BaPd(SeO3)2
Band gap: 2.15 eV

NaYbO2
Band gap: 4.5 eV

chromium(III) oxide
Band gap: 3.4 eV

lithium nickel phosphate
Band gap: 5.1 eV

Berthollet's salt (KClO3)
Band gap: 8.0 eV

Ba3Sc1.5In0.5O5Cu2S2
Band gap: 2.8 eV

Ba5Nb4O15
Band gap: 3.8 eV

Zn2BHO4
Band gap: 5.33 eV

AgLu(MoO4)2
Band gap: 3.08 eV

lithium indium oxide
Band gap: 4.0 eV